The bandgap is 1.2 eV for Ca₂FeOsO₆, 3.32 eV for Ti0.99Sn0.01O2, 1.7 eV for PbO₂, 1.7 eV for BaNbO₂N, 7.08 eV for GdAlO₃, 4.1 eV for LiNb0.75Ta0.25O3, 3.02 eV for InGaZn₉O₁₂, 3.5 eV for Ni(HO)₂, 2.15 eV for BaPd(SeO₃)₂ and 3.8 eV for LuVO₄.